Ti(SnO2)2 and Li2SnS3 have band gaps of 1.5 and 2.38 eV, respectively. SnS1.62Se0.38 is a semiconductor whose band gap is 1.79 eV. Cadmium tin arsenide exhibits a band gap of 0.26 eV. For Ge0.914Sn0.086, E_g = 0.59 eV. For Ba2SnSe3F2, the band gap is about 2.49 eV.